With a gap of approximately 2.03 eV, MgSiP2 is a semiconductor. Mg3Al2Si3O12 is an insulator whose gap is around 8.7 eV. For HgMg, the gap is zero. Take the gap of Mg(ScSe2)2 to be 2.3 eV.